Some typical values of the band gap are 0.81 eV for C₂₈H₂₀F₄N₆, 4.01 eV for C₈H₂₂N₂O₂₀, 2.5 eV for manganese germanium nitride and 2.48 eV for Cd₂NF.